| Compound | Bandgap (eV) |
|---|---|
| TlS2 | 1.4 |
| ScS | 0 |
| ThSO | 2.22 |
| CdTm2S4 | 2.4 |